Values from experiment

[experimental] Pd (Fm-3m, polycrystal, 273 K): Pressure coefficient of the specific electrical conductivity of Pd, d ln(sigma)/dp = -d ln(rho)/dp, at 273 K under hydrostatic pressure up to about 2100 atm, corrected for the wire's compression; positive means the resistivity falls with pressure: value = 24.6 1e-7 1/atm